BaSnO3 (Pm-3m, film, 5 K): Saturation moment per Ru atom at 5 K in BaSnO3 with 3% of the Sn replaced by Ru (paramagnetic, no magnetic order; undoped BaSnO3 is diamagnetic) | experimental | value 1.6 muB per Ru atom